The band gap of TbCo₉Si₄ is 0 eV, as it is metallic. For FeCo, the band gap is zero. For Co(IO₃)₂, the band gap is about 3.7 eV. CoB is metallic, so its band gap is 0 eV.